Measured properties

InP (F-43m, Varshni fit to 0 K, 0 K) | measured | band gap 1.42 eV
SnS1.6Se0.4 (P-3m1, piezoreflectance, 300 K) | measured | band gap 1.9 eV
CdS (P63mc, film, 2.5 nm, wurtzite, photoluminescence, 300 K) | measured | band gap 2.45 eV
BaSn0.95Zn0.05O3 (Pm-3m, diffuse reflectance) | measured | band gap 3.14 eV
CdFe2O4 (Fd-3m, 130 nm, optical absorption) | measured | band gap 1.95 eV
Bi2MoO6 (Pca21, powder, orthorhombic, UV-vis diffuse reflectance) | measured | band gap 2.74 eV
RbIO3 (R3m, powder) | measured | band gap 4.0 eV
FeC2(SN)2 (C2/m, powder, diffuse reflectance) | measured | band gap 3.2 eV
P (Cmce, black phosphorus, orthorhombic layered, scanning tunnelling spectroscopy, 4.6 K) | measured | band gap 0.32 eV
TlCl (Pm-3m, luminescence excitation spectra) | measured | band gap 3.2 eV
Sb2Te3 (R-3m, rhombohedral tetradymite-type, tunnelling spectroscopy, 300 K) | measured | band gap 0.24 eV
Zn3In2S6 (P3m1, optical absorption) | measured | band gap 2.8 eV
Pb2GeSe4 (I-43d, optical) | measured | band gap 1.42 eV
Al2CdSe4 (I-4, transmittance and reflectance, 295 K) | measured | band gap 2.95 eV
PbZr0.65Ti0.35O3 (R3m, film, perovskite, optical absorption) | measured | band gap 3.75 eV
LaCuOS (P4/nmm, powder, tetragonal layered LaCuOS-type, optical absorption edge) | measured | band gap 3.14 eV
FeSb2Te (Im-3, approximate) | measured | band gap 0.27 eV
GaS0.37Se0.63 (P63/mmc, optical absorption, 295 K) | measured | band gap 2.24 eV
Sr3Sc2Cu2S2O5 (I4/mmm, powder, diffuse reflectance) | measured | band gap 3.11 eV
Cs2Sn2IBr5 (Pm-3m, diffuse reflectance) | measured | band gap 1.71 eV
Mg0.28Ni0.72O (Fm-3m, optical transmission) | measured | band gap 3.9 eV
Zn0.95Mn0.05S (F-43m, nanostructure, UV-visible absorption) | measured | band gap 3.45 eV
GeS0.46Se0.54 (Pnma, diffuse reflectance) | measured | band gap 1.4 eV
DyVO4 (I41/amd, nanostructure, diffuse reflectance) | measured | band gap 3.79 eV
CaZnSO (P63mc, powder, diffuse reflectance) | measured | band gap 4.27 eV
RuP2 (Pnnm, handbook value, 298 K) | measured | band gap 0.8 eV
Sn0.943Cu0.057S2 (P-3m1, film, optical absorption) | measured | band gap 1.7 eV
In0.33Ga0.67NO0.052 (P63mc, 33 nm, ellipsometry) | measured | band gap 2.45 eV
KI (Fm-3m) | measured | band gap 6.1 eV
GaTe (C2/m) | measured | band gap 1.69 eV
Al0.3Ga0.7As (F-43m, zinc blende alloy, photoluminescence) | measured | band gap 1.81 eV
Bi4Ti3O12 (Aea2, nanostructure, orthorhombic layered Aurivillius, UV-vis diffuse reflectance) | measured | band gap 3.29 eV